| Crystal | Band-gap energy (eV) |
|---|---|
| Cs2SnCl5.6Br0.4 | 3.87 |
| CsCdCl₃ | 4.75 |
| CsCuS₆ | 2.2 |
| Cs₂NaVCl₆ | 2.64 |
| CsSn₂Br₅ | 3.3 |
| Cs₄PbCl₆ | 4.37 |
| CsGaSnS₄ | 3.02 |
| CsI | 6.2 |
| Cs3Sb1.86Bi0.14Cl9 | 2.88 |
| Cs₂NaFeCl₆ | 2.07 |